Some typical values of the band-gap energy are 0 eV for Lu₂CoGa₈, 0 eV for Lu₂C₃, 0 eV for LuSi and 0 eV for LuB₂C₂.